Na2SrSnS4 has a 3.12 eV band gap.

Another example is SrSi6N8, with a band gap of around 3.6 eV.